## Al2O3 (R-3c, powder): surface energy (enthalpy) of water-free corundum, averaged over the faces that a nanocrystalline powder exposes
Lab-measured results
value: 2.64 J/m2

## CeO2 (Fm-3m, nanostructure): Surface enthalpy of CeO2, averaged over the faces that nanocrystals expose, from the heat released on coarsening: excess enthalpy per unit area relative to the bulk, positive meaning that the surface costs energy (uncertainty 0.2 J/m2)
Lab-measured results
value: 1.2 J/m2

## ZnS (P63mc, nanostructure): Surface energy of wurtzite ZnS from calorimetry: excess enthalpy of nanoparticles over the bulk per unit area (positive means the surface costs energy), averaged over all exposed faces, with ethylene glycol adsorbed rather than bare; uncertainty 0.32 J/m2
Lab-measured results
value: 0.99 J/m2

## Au (Fm-3m): Surface energy of gold: energy cost per unit area of surface relative to the bulk (positive = costs energy), the thick-slab limit. Experimental literature value listed against (111); such values usually derive from surface tension at the melting point and are not face-resolved
Lab-measured results
value: 1.5 J/m2

## CeO2 (Fm-3m, nanostructure): Surface enthalpy of anhydrous (water-free) CeO2, averaged over the faces that nanocrystals expose: excess enthalpy per unit area relative to the bulk, positive meaning that the surface costs energy (uncertainty 0.02 J/m2)
Lab-measured results
value: 1.16 J/m2